Tl3AsSe3 has a 1.3 eV band gap.

TlPbI3 exhibits a band gap of about 2.3 eV.

E_g(KTiNbO5) = 3.6 eV.

CdTiO3 is a semiconductor whose band gap is 2.8 eV.

TiBe2 is a metallic conductor, and has no band gap.

Ti0.875V0.125O2 is a semiconductor whose band gap is 2.59 eV.

The band gap of Ti(SnO2)2 is approximately 1.5 eV.

For Ti, the band gap is zero.

MgTi2(PO5)2 (E_g = 3.37 eV) is a wide-gap material.

What is the band gap of Ti75Nb25? It has none, as it is a metal.